Band gap
- CeO₂: 3.2 eV
- YAl₃(BO₃)₄: 7.5 eV
- NH₄Be₂BO₃F₂: 8.12 eV
- UO₂: 2.1 eV